WS2 (P63/mmc, roughly, optically negative, for light of 1,550 nm, by spectroscopic ellipsometry, on exfoliated multilayer flakes) was studied experimentally, and its birefringence equals 1.31.
As measured, AgGaTe2 (I-42d, at 1300 nm) is found to have a birefringence of 0.038.